What is the bandgap of CsSnCl3? It is 2.8 eV. AgIn0.95Sn0.05O2's bandgap is around 2.05 eV.